Al5C3N is a semiconductor with a band gap of around 2.2 eV. Cadmium aluminum sulfide (CdAl2S4) is a wide-gap material whose band gap is 4.2 eV. Zirconium trialuminide (ZrAl3) is metallic, so its band gap is 0 eV. AlRu is a metallic conductor, and has no band gap. Al1.04In0.96P2 is known to have a band gap of 2.3 eV. Consider aluminum nitride, which has a band gap of about 6.2 eV. Mg3Al2Si3O12 has a band gap of 8.7 eV. Strontium hexaaluminate's band gap is 7.6 eV. The valence and conduction bands of silver aluminum oxide (AgAlO2) are separated by 2.95 eV. Titanium aluminium carbide 312 (Ti3AlC2) is a metal, with no band gap.